Reported measurements

compound	value (measured) [kOe]
Fe3C (Pnma, powder, 295 K): Most probable 57Fe hyperfine magnetic field (magnitude, approximate) at room temperature in cementite with 40% of its C replaced by B (nominal Fe3C0.6B0.4), up from 205-207 kOe without boron	230
ZrFe2 (Fd-3m, polycrystal, 290 K): Magnitude of the transferred magnetic hyperfine field at a 181Ta probe on a Zr site that has one Fe-on-Zr antisite as nearest Zr-site neighbour, at 290 K. The antisite raises it from 65.4 kOe in defect-free surroundings, a ratio of 1.42. The signal is assigned to the antisite because its share grows with excess Fe	93